With a forbidden gap of 0.16 eV, Pb0.94Sn0.06Se0.94Te0.06 is a narrow-gap material. The forbidden gap of In4Te3 (0.48 eV) is narrower than that of Li2TiTeO6 (3.67 eV). With a forbidden gap of around 2.0 eV, EuTe is a semiconductor. CsZnErTe3 is characterized by a forbidden gap of around 2.12 eV. For VAl(TeO4)2, $E_g$ = 2.9 eV. Sr2Ni0.6Zn0.4TeO6 has a 3.8 eV forbidden gap. With a forbidden gap of around 1.44 eV, CuGaSe0.75Te1.25 is a semiconductor. The forbidden gap of Pr2TeO6 is around 3.7 eV. AgGaTe2 is a semiconductor with a forbidden gap of around 1.32 eV.